Pb₂Ge(SeO₃)₄ is a wide-gap material whose band gap is 4.1 eV.

Take the band gap of Cs₂ZnGe₃Se₈ to be around 2.31 eV.

How wide is the band gap in Li₄GeS₄? It's 4.13 eV.

Sr₂ZnGe₂OS₆ is characterized by a band gap of 3.3 eV.

Ge(BiTe₂)₂ exhibits a band gap of around 0.2 eV.

La₅Ge₃ is a metallic conductor, and has no band gap.